Al2(FeSi)3's gap is 0.18 eV. It takes approximately 0.23 eV to lift an electron across the gap of AgFeSe2. The gap of CeFe2Al10 is about 0.06 eV. For BaFe1.79Se3, $E_g$ = 0.3 eV. PbFe0.5Nb0.5O3 is a semiconductor with a gap of 2.67 eV. The gap of triiron aluminide (Fe3Al) is 0 eV, as it is metallic.